GeSnS3's band gap is 2.23 eV. The band gap in germanium(II) telluride amounts to around 0.7 eV. Cu0.645Ga0.615Ge0.38S2 is a semiconductor. Its band gap is 2.28 eV. CuGe2Hf has a band gap of 0 eV. It is a metal. Tl2HgGeSe4 is characterized by a band gap of about 1.28 eV. Take the band gap of BaGeOS2 to be 4.43 eV.